Laboratory data

Nd2W2O9 (P21/c, 290 K) by measurement -> unit cell 12.76 Å³ per atom
BaY2Te4 (Pnma, 153 K) by measurement -> unit cell a = 13.646 Å, b = 4.443 Å, c = 16.141 Å
EuCd2As2 (P-3m1, powder, trigonal CaAl2Si2-type) by measurement -> unit cell a = 4.44 Å, c = 7.328 Å
RhSb2 (P21/c, powder) by measurement -> unit cell a = 6.616 Å, b = 6.56 Å, c = 6.686 Å
YN (Fm-3m) by measurement -> unit cell a = 4.877 Å, 14.50 Å³ per atom
YFe1.7Ni0.3Si2 (I4/mmm) by measurement -> unit cell a = 3.923 Å, c = 9.874 Å
Sr3NiRhO6 (R-3c, powder) by measurement -> unit cell a = 9.595 Å, c = 11.062 Å
K2MnPO3F4 (P21/c, 293 K) by measurement -> unit cell 14.96 Å³ per atom
Li5SbS3I2 (Pnnm) by measurement -> unit cell a = 10.436 Å, b = 13.508 Å, c = 7.53 Å, 24.13 Å³ per atom
B (R-3m, powder) by measurement -> unit cell a = 4.916 Å, c = 12.575 Å
ErCo2In (Pmma) by measurement -> unit cell a = 4.999 Å, b = 4.029 Å, c = 7.078 Å
PrRh6Ge4 (P-6m2) by measurement -> unit cell a = 7.15 Å, c = 3.85 Å
BaAl2Si3N4O4 (Cmc21, 298 K) by measurement -> unit cell a = 5.769 Å, b = 13.454 Å, c = 9.478 Å, 13.14 Å³ per atom
KAg3Te2 (C2/m) by measurement -> unit cell 27.66 Å³ per atom
ZrMnP (Pnma, orthorhombic TiNiSi-type) by measurement -> unit cell c = 7.53 Å
AgAu4 (Fm-3m) by measurement -> unit cell a = 4.079 Å